Measured properties

CaCu9Sn4 (I4/mcm) | measured | unit cell a = 8.63 Å, c = 12.402 Å
CsCu2Cl3 (Cmcm) | measured | unit cell a = 9.498 Å, b = 11.887 Å, c = 5.594 Å, 26.32 Å³ per atom
TeH6C4N2Cl4 (P-1, 123 K) | measured | unit cell 16.34 Å³ per atom
Yb6Fe23 (Fm-3m) | measured | unit cell a = 11.95 Å, 14.71 Å³ per atom
Y2TiNiO6 (P21/c, powder, 293 K) | measured | unit cell a = 5.267 Å, b = 5.602 Å
PbS (Fm-3m, film) | measured | unit cell a = 5.933 Å
K2HS2NO6 (C2/c) | measured | unit cell 13.85 Å³ per atom
PH3PbC2O3 (R-3, 296 K) | measured | unit cell a = 19.983 Å, c = 6.883 Å, 13.22 Å³ per atom
As2Se3 (P21/c) | measured | unit cell a = 4.3 Å, b = 9.94 Å, c = 12.906 Å
Nd10W2O21 (Pbcn, powder, orthorhombic Pbcn) | measured | unit cell a = 16.416 Å, b = 10.903 Å, c = 10.929 Å
NaGaO2 (Pbca, 295 K) | measured | unit cell a = 5.314 Å, b = 10.623 Å, c = 14.778 Å, 13.04 Å³ per atom
GdY3(FeO3)4 (Pnma) | measured | unit cell b = 7.645 Å, c = 5.303 Å
KOH (P21/c, powder, 77 K) | measured | unit cell b = 3.945 Å
Zr2Fe (I4/mcm) | measured | unit cell a = 6.385 Å, c = 5.596 Å, 19.01 Å³ per atom
K5SnSb3 (P21/c) | measured | unit cell 37.59 Å³ per atom
Ba3Y2Cu2PtO10 (C2/m) | measured | unit cell 14.38 Å³ per atom